thallium indium diselenide (TlInSe2)
Band gap: 1.21 eV

Si0.096Ge0.882Sn0.022
Band gap: 0.74 eV

Ir4Si10Y5
Band gap: 0 eV

barium disilicide
Band gap: 1.3 eV